Table 1. Forbidden gap of some solids
Material	E_g (eV)
dicesium telluride	3.3
nickel ditelluride (NiTe2)	0
PbTe0.55Se0.35S0.1	0.32
silver(I) telluride (Ag2Te)	0.06
Cd0.2945Hg0.7055Te	0.22
rubidium telluride (Rb2Te)	3.3